The band gap is 2.6 eV for V2PbO6, 3.79 eV for holmium vanadate (HoVO4), 3.75 eV for strontium orthovanadate (Sr3V2O8), 0.17 eV for GaV4Se8, 3.2 eV for ScV0.6P0.4O4, 0 eV for GaV, 0 eV for V8C7, 0 eV for pentavanadium trisilicide, 3.1 eV for lithium metavanadate (LiVO3) and 0 eV for V3In.